The conduction band of boron trioxide (B₂O₃) lies around 9.0 eV above its valence band.

KBe₂BO₃F₂ has a 8.43 eV band gap.

SrSi₂O₂N₂ possesses a band gap of 5.88 eV.

For ZnBaOS, E_g = 3.9 eV.